Table 8. Band gap of some solids
Material	E_g (eV)
Mn₂V₂O₇	1.75
SrGe₂O₃S₂	3.73
Ba₃LaNb₃O₁₂	4.07
La(OH)SO₄	5.18